CuFe2Ge2 is a metal (E_g = 0 eV).

Cadmium germanium diphosphide possesses an energy gap of approximately 1.8 eV.